Table 8. Band-gap energy of some solids
Material	Eg (eV)
Nb5OPt3	0
Nb3Ir	0
holmium niobate	4.93
niobium diarsenide	0